MoBe₁₂ is a metal, with no band gap.

Going from Mo0.91W0.09Te2 to AgLu(MoO₄)₂, the band gap rises from 0.98 eV to 3.08 eV.

The band gap of TlMo₆Se₈ is 0 eV, as it is metallic.

Consider molybdenum(IV) telluride, which has a band gap of 1.0 eV.

Molybdenum diphosphide (MoP₂) has a band gap of 0 eV. It is a metal.

AgMo₆S₈ is a metal (Eg = 0 eV).

Molybdenum diselenide (Eg = 1.1 eV) is a semiconductor.

Mo0.5Tc0.5 is metallic, so its band gap is 0 eV.

The band gap in cesium lithium molybdate (CsLiMoO₄) amounts to around 4.2 eV.